| composition | formation enthalpy [kJ/mol], experimental |
|---|---|
| MoSi2 (I4/mmm, 298 K) | -131 |
| Rb4CdBr6 (R-3c, by solution calorimetry) | -1920 |
| CsClO3 (R3m, 298.15 K) | -412 |
| SrSO4 (Pnma, at 298 K) | -1450 |
| GaN (P63mc, a quantity whose measured values have been debated) | -130 |
| LaClO (P4/nmm, powder, 298 K) | -994 |
| ErFeO3 (Pnma, 298.15 K) | -1400 |
| NaBrO3 (P213, 298.15 K) | -334 |
| Nb5Ga3 (I4/mcm, powder) | -212 |
| BiSCl (Pnma, give or take 0.023, at 298 K, from decomposition pressures) | -208 |
| Mn3O4 (I41/amd, 298 K) | -1380 |
| Bi2Se3 (R-3m, at 298 K, by electromotive force measurements) | -139 |
| Sn2S3 (Pnma, at 298 K, by Knudsen effusion) | -254 |
| Fe2SiO4 (Pnma, 298.15 K) | -1480 |
| USi2 (I41/amd) | -131 |
| NH4Al(SO4)2 (P321, 298.15 K) | -2350 |
| HfAl0.8Zn2.2 (Pm-3m, 300 K) | -148 |
| USb2 (P4/nmm, at 298 K, from a table of recommended values) | -176 |
| CaFe(SiO3)2 (C2/c, 298.15 K) | -2840 |
| MnSe (Fm-3m, powder) | -160 |
| LaAl3 (P63/mmc, powder) | -176 |
| AlPt (P213) | -200 |
| La3Al11 (Immm, give or take 0.021, by direct calorimetry) | -574 |
| Mo1.0956Pt0.9044 (Pmma, 298.15 K) | -55 |
| YCl3 (C2/m, 298.15 K) | -1020 |
| Nb3Al (Pm-3n, powder, 298 K) | -77 |
| Cd3As2 (I41/acd) | -42 |
| ZrNi5 (F-43m) | -210 |
| Fe3Se4 (C2/m, give or take 0.044, at 298 K) | -235 |
| UAl3 (Pm-3m, powder, 293 K) | -105 |
| AlCl3 (C2/m, 298.15 K) | -704 |
| Mg2C3 (Pnnm) | 80 |